| formula | Néel temperature [K], lab-measured |
|---|---|
| B12Tb (Fm-3m, roughly) | 22 |
| CeCu2Si2 (I4/mmm, roughly, by neutron diffraction, in crystals that order, where others only superconduct) | 0.8 |
| Co4Nb2O9 (P-3c1, by magnetic susceptibility, on a single crystal) | 27 |
| AlO3Yb (Pnma, from the heat capacity, on a single crystal) | 0.88 |
| Cu2MnGeS4 (Pmn21, of the Mn moments, for Mn) | 8.3 |
| UBi (Fm-3m) | 285 |
| ErCrO3 (Pnma, of the Cr moments, by magnetisation, on a powder, for Cr) | 133 |
| CeS (Fm-3m) | 8.4 |
| TbSiIr (Pnma, by magnetic measurements, on a polycrystal) | 32 |
| CsFe2Se3 (Cmcm) | 175 |
| Mn3IrGe (P213, give or take 10) | 225 |
| EuAg4In8 (I4/mmm, roughly, by magnetic susceptibility, on ground single crystals) | 5.4 |
| Ba2Cu3(ClO2)2 (I4/mmm, where the Cu at (0, 0.5, 0) orders, by neutron diffraction, on a powder) | 324 |
| NdMg (Pm-3m, by magnetisation measurements, on a single crystal) | 61 |
| CoNb2O6 (Pbcn, into an incommensurate spin-density wave) | 2.95 |
| TbB2C2 (P4/mbm, by neutron diffraction, on a single crystal) | 21.7 |